CeAl₃Ni₂
Band gap: 0 eV

CeNi₅
Band gap: 0 eV

Rb1.56Ni0.78Ti7.22O16
Band gap: 2.45 eV

Ni
Band gap: 0 eV

BiNi
Band gap: 0 eV

Yb₂Ni₁₂P₇
Band gap: 0 eV